Y2C2Cl2 is metallic, so its band gap is 0 eV. Potassium graphite (KC8) has no band gap: it is a metal.